K3Sm(AsS4)2 is a semiconductor with a band gap of 2.2 eV.

Rb3Cu8S6 has a band gap of 0 eV. It is a metal.